Yb(MnSb)2 is a narrow-gap material. Its energy gap is about 0.4 eV.

Ytterbium(II) sulfide is a semiconductor. Its energy gap is 1.0 eV.

Ytterbium orthoniobate (YbNbO4) exhibits an energy gap of 4.9 eV.

Ytterbium vanadate (YbVO4) is a wide-gap material with an energy gap of 3.79 eV.

Ytterbium (Yb) is a metal, with no energy gap.

YbFe4P12 is a metallic conductor, and has no energy gap.

Ytterbium sesquioxide (Yb2O3) possesses an energy gap of about 4.9 eV.

For YbNi2, the energy gap is zero.

YbPd has an energy gap of 0 eV. It is a metal.

The energy gap of KYbSiS4 is approximately 2.34 eV.